The accepted value for the band gap of Cs5Cu3Cl6I2 is 3.74 eV. Zirconium(II) iodide (ZrI2) is a narrow-gap material with a band gap of around 0.1 eV.